Table 2. Band gap of some solids
Material	$E_g$ (eV)
Sr2WO5	4.0
SrY2O4	6.1
Sr2V2O7	2.97
SrNdCuS3	1.94
Sr4Ta2O9	4.81
Sr3SiO	0.84